Copper(I) selenide (Cu2Se) is a semiconductor. Its energy gap is approximately 1.2 eV. Sr2ScO3CuSe's energy gap is approximately 2.95 eV.